CrPS4 (C2)
Forbidden gap: 2.0 eV

DyCrO3
Forbidden gap: 3.28 eV